The valence and conduction bands of BaF2 are separated by around 10.59 eV.

LaFS0.51Se0.49 is a semiconductor. Its band gap is 2.35 eV.